Some typical values of the gap are 1.44 eV for Ba₃In₂Ag₂Se₂O₅ and 4.43 eV for barium molybdate.